The forbidden gap of NbCu3Se4 (2.14 eV) is narrower than that of CsNdTa2O7 (4.4 eV).

For Cs4CuSb2Cl12, the forbidden gap is approximately 1.0 eV.

Cs2FeAgCl6 exhibits a forbidden gap of approximately 1.55 eV.

Take the forbidden gap of Cs2MgSn3Se8 to be around 1.92 eV.

Cs3Bi's forbidden gap is 0.5 eV.